Values from experiment

formula	unit cell (measured)
PbZr0.3Ti0.7O3 (P4mm)	a = 3.981 Å, c = 4.144 Å
CuInS2 (I-42d, nanostructure)	a = 5.52 Å, c = 11.02 Å
C5Cl3MnO5Sn (P21/c)	a = 14.1 Å, b = 13.38 Å, c = 13.27 Å
C20H14MnO10 (P-1, 293 K)	9.92 Å³ per atom
Ti0.796Cr0.204C (Fm-3m)	a = 4.286 Å
CsPrP4O12 (P21/c, 298 K)	14.28 Å³ per atom
K2Be2Si6O15 (Cmc21)	a = 7.485 Å, b = 15.453 Å, c = 11.418 Å, 13.21 Å³ per atom
NaSb (P21/c)	a = 6.8 Å, b = 6.34 Å, c = 12.48 Å
LaBiSe2O (P4/nmm, powder)	a = 4.157 Å, c = 14.107 Å
RbCdAuS2 (Pcca)	a = 13.93 Å, b = 5.757 Å, c = 6.742 Å, 27.03 Å³ per atom
CsYbSe2 (P63/mmc, hexagonal delafossite-type, AA stacking, 100 K)	a = 4.147 Å, c = 16.505 Å
PrMo6O12 (I4/m, 293 K)	a = 9.915 Å, c = 8.651 Å, 11.19 Å³ per atom